| Compound | Forbidden gap (eV) |
|---|---|
| CeClO | 3.05 |
| CuAlGaO4 | 1.87 |
| Sr2NiTeO6 | 3.71 |
| SrBi2O6 | 1.93 |